Reported measurements

- PrNi2 (Fd-3m): unit cell (lab-measured) a = 7.284 Å, 16.10 Å³ per atom
- Li2Fe2Mo3O12 (Pbcn): unit cell (lab-measured) a = 12.895 Å, b = 9.496 Å, c = 9.348 Å, 15.06 Å³ per atom